| Compound | Eg (eV) |
|---|---|
| C₁₆H₂₄Cl₄CuN₂ | 2.53 |
| KCu₄S₃ | 0 |